Experimental results

## GaAs0.92Sb0.08 (F-43m, film, Near-band-edge photoluminescence peak (carriers localised by about 15 meV), 10 K)
Measured results
band gap: 1.38 eV